ZnGeAs2
Bandgap: 1.15 eV

ZnRh2O4
Bandgap: 2.2 eV

ZnSnP14
Bandgap: 1.6 eV

LiZnN
Bandgap: 1.98 eV

Na2Zn2S3
Bandgap: 3.6 eV

BaHf0.331Zr0.669S3
Bandgap: 1.88 eV